For VRu, the gap is zero.

E_g(ScV0.1P0.9O4) = 4.24 eV.